Table 8. Bandgap of some solids
Material	E_g (eV)
Lu0.5Nd0.5VO4	3.65
Ne	21.58
Ni3Sn4	0
SrNiSn3	0